| Compound | Energy gap (eV) |
|---|---|
| Ca5MnPb3 | 0 |
| H4Pb3C4Br4O4 | 3.71 |